Another example is Ba₂GdInSe₅, with a band gap of 2.24 eV.

The accepted value for the band gap of Ga0.2In0.8Sb is about 0.23 eV.

Another example is InN, with a band gap of around 0.7 eV.

Take the band gap of Tl₂In₂SeS₃ to be 2.19 eV.